ErMo₆S₈
Bandgap: 0 eV

Ag₂SrSiS₄
Bandgap: 2.08 eV

Mo₆S₃Br₆
Bandgap: 1.64 eV

Y₂S₃
Bandgap: 2.58 eV

RuS₂
Bandgap: 1.3 eV

Dy₃GaS₆
Bandgap: 2.8 eV

RbHfCuS₃
Bandgap: 1.7 eV

Ca₂SnS₄
Bandgap: 2.32 eV

K₂Au₄CdS₄
Bandgap: 2.79 eV

Li₂PbGeS₄
Bandgap: 2.41 eV